The bandgap of FeP₂ is 0.37 eV. Lu₂Fe₃Si₅ is a metal (E_g = 0 eV). UFe₄P₁₂ is known to have a bandgap of around 0.05 eV. CFe₂Si₂Y₂ is a metal, with no bandgap.